Forbidden gap
- Te3Cl2: 1.52 eV
- PdSbTe: 0 eV
- La2Te3: 1.4 eV
- Cu0.68Ag0.3InTe2: 0.9 eV